Measured properties

| composition | shear modulus [GPa], measured |
|---|---|
| C (Fd-3m, 295 K) | 535.7 |
| Mn2SiO4 (Pnma, 295 K) | 53.1 |
| MgCO3 (R-3c) | 68 |
| BaZrO3 (Pm-3m, polycrystal, 96% dense, 298 K) | 97.2 |
| Al0.8Co6.32W0.88 (Pm-3m, 5 K) | 101 |
| Ti2AlN (P63/mmc) | 112 |
| Ni3.04Al0.88Ta0.08 (Pm-3m, 5 K) | 82.8 |
| VSi2 (P6222) | 147.9 |
| Fe3O4 (Fd-3m) | 55.5 |
| UO2 (Fm-3m, 298 K) | 87.5 |
| Mg0.982Mn0.018O2H2 (P-3m1) | 35.2 |
| Dy2SrAl2O7 (I4/mmm, polycrystal) | 109 |
| TaV2 (Fd-3m, 10 K) | 47.8 |
| Re (P63/mmc) | 178 |
| Au (Fm-3m, 0 K) | 29.27 |
| Ti2AlC0.5N0.5 (P63/mmc, 300 K) | 123 |
| TaSi2 (P6422, 295 K) | 151 |
| V15Nb (Im-3m) | 47.1 |
| Nb (Im-3m, polycrystal) | 37.1 |
| Mg1.97Li0.03Si0.3Sn0.7 (Fm-3m, doped, cubic antifluorite, 300 K) | 35.2 |
| UB4 (P4/mbm, polycrystal) | 191.6 |
| InSb (F-43m) | 22.1 |
| MgF2 (P42/mnm, 298 K) | 54.7 |